Laboratory data

In (I4/mmm, 298.15 K) by measurement -> heat capacity 26.7 J/(mol K)